Forbidden gap
- UNi2In: 0 eV
- UAsTe: 0 eV
- FeGeU: 0 eV
- U3Ir: 0 eV
- UAl2: 0 eV
- UNi2Ga: 0 eV